[lab-measured] CdAu (Pm-3m): unit cell = a = 3.32 Å
[lab-measured] La4Ni3O10 (P21/c, powder, monoclinic trilayer Ruddlesden-Popper, Z=2, P2_1/a setting): unit cell = a = 5.413 Å, b = 5.464 Å, c = 14.246 Å
[lab-measured] KOH (P21/c, powder, 77 K): unit cell = a = 5.947 Å
[lab-measured] BaInGeH (P3m1, powder): unit cell = a = 4.535 Å, c = 5.279 Å
[lab-measured] TiAlCo2 (Fm-3m, powder): unit cell = a = 5.85 Å
[lab-measured] YPd2Si2 (I4/mmm, powder): unit cell = a = 4.128 Å, c = 9.857 Å
[lab-measured] Sm4CdIr (F-43m, powder): unit cell = a = 13.785 Å
[lab-measured] Na0.44Mn0.95Mg0.05O2 (Pbam, doped, orthorhombic tunnel structure): unit cell = a = 9.082 Å, b = 26.432 Å, c = 2.824 Å